Cu0.2Ag0.8InTe2
Gap: 0.93 eV

AgGaS2
Gap: 2.7 eV

Ag2SnTe3
Gap: 0.08 eV

AgIn0.95Sn0.05O2
Gap: 2.05 eV

AgGaTe2
Gap: 1.32 eV

Ag1.5Cu1.5PS4
Gap: 2.37 eV

Ag8SnSe6
Gap: 0.82 eV

AgCl
Gap: 3.2 eV

Ag5P(S2Cl)2
Gap: 2.71 eV

AgTlTe2
Gap: 0.6 eV